Bandgap
- Cu2.10Zn1.02Ge0.77Si0.20Se4: 1.41 eV
- GaSe0.7Te0.3: 1.79 eV